What is the band gap of MoWS4? It is 1.4 eV. The conduction band of CsLaGeS4 lies 3.6 eV above its valence band. Ce3Cl(SiS4)2 is characterized by a band gap of 2.77 eV. With a band gap of 1.3 eV, ruthenium disulfide is a semiconductor. Copper germanium sulphide's band gap is about 1.59 eV. The valence and conduction bands of copper cadmium tin sulfide are separated by approximately 1.38 eV. For nickel cobalt sulfide, the band gap is zero. The band gap of Mn0.5Cd0.5S is 2.24 eV. What is the band gap of Cs4GeP4S12? It is approximately 3.1 eV. The band gap of Bi2Te1.5S1.5 is 0.2 eV.